- Ca(MnSb)2 (P-3m1): unit cell (lab-measured) a = 4.536 Å, c = 7.493 Å
- Na4Ni7P6O24 (Cm): unit cell (lab-measured) 11.13 Å³ per atom
- CaLaMnRuO6 (Pnma, 295 K): unit cell (lab-measured) a = 5.534 Å, b = 7.763 Å, c = 5.485 Å
- C12H10CuN12 (P-1, 293 K): unit cell (lab-measured) 10.92 Å³ per atom
- C8H9 (P-1, 173 K): unit cell (lab-measured) 9.31 Å³ per atom
- Yb2Be2SiO7 (P-421m, powder, 295 K): unit cell (lab-measured) c = 4.719 Å
- Y3GaO6 (Cmc21, powder, 295 K): unit cell (lab-measured) a = 8.843 Å, b = 11.098 Å, c = 5.398 Å
- CsNdTe2 (R-3m): unit cell (lab-measured) a = 4.614 Å, c = 26.539 Å
- MnCr2S4 (Fd-3m): unit cell (lab-measured) a = 10.11 Å, 18.45 Å³ per atom
- ZnH4C3N4O2 (Pbca, 293 K): unit cell (lab-measured) a = 9.169 Å, b = 10.361 Å, c = 12.504 Å, 10.61 Å³ per atom
- YbBr2 (Pbca, powder): unit cell (lab-measured) b = 13.786 Å
- Gd3Sc2Al3O12 (Ia-3d, powder, cubic garnet, 300 K): unit cell (lab-measured) a = 12.434 Å